Gap
- iron silicon sulfide (Fe2SiS4): 1.54 eV
- NiPtSi: 0 eV
- SrZnSiSe4: 1.93 eV
- SrSiN2: 4.2 eV